Cadmium tin phosphide's band gap is around 1.17 eV. LaFePO is a metal, with no band gap. Tin hexaselenohypodiphosphate (Sn2P2Se6) (Eg = 1.73 eV) is a semiconductor. The conduction band of BaPS3 lies approximately 4.3 eV above its valence band.